E_g(Pb0.4Ca0.3Sr0.3MoO4) = 3.4 eV. Manganous oxide is a wide-gap material with an energy gap of 3.6 eV. The accepted value for the energy gap of Pr₃WO₆Cl₃ is 3.34 eV. PbBi₂O₆'s energy gap is about 1.92 eV. Sr₂CaTeO₆ and lithium phosphate have energy gaps of 3.75 and 8.0 eV, respectively. The conduction band of neodymium hafnate lies 5.0 eV above its valence band. YRuO₃ exhibits an energy gap of approximately 0.07 eV. Silver indium oxide is characterized by an energy gap of around 1.92 eV. The conduction band of dicalcium cuprate (Ca₂CuO₃) lies around 1.7 eV above its valence band.